Experimental results

CaFe(SiO3)2 (C2/c, powder): Néel temperature, below which ferromagnetic Fe chains order antiparallel to their neighbouring chains (inflection of the susceptibility) | measured | value 35.4 K
LiNbO3 (R3c): Approximate rise of the ferroelectric Curie temperature of LiNbO3 grown from a congruent melt with B2O3 added (about 0.55-1.24 mol% in the charge, only traces of B in the crystal) over that of undoped congruent LiNbO3; positive means higher, and it is ascribed to a higher Li/Nb ratio | measured | value 47 K
Ni(HO)2 (P-3m1, powder): Temperature of the zero-field-cooled susceptibility peak marking antiferromagnetic order (ferromagnetic layers stacked antiparallel) in bulk-like β-Ni(OH)2, the thick reference for nanoplates that peak at 24.5 K | measured | value 26.5 K
Pd (Fm-3m, film): Annealing temperature above which metastable hcp (2H, P63/mmc) Pd epitaxial films thicker than 6 monolayers restack to double hcp (4H, P63/mmc), keeping their (11-20) orientation, rather than reverting to fcc; a kinetic onset, not an equilibrium transition | measured | value 400 K